{"formula": "Si (Fd-3m, 295 K): piezoresistance coefficient π11 (relative change of the resistivity along [100] per unit of tensile stress along [100]; positive means that it rises) of n-type silicon with 4e16 donors per cm3, at room temperature", "source": "measured", "value [1/TPa]": -840}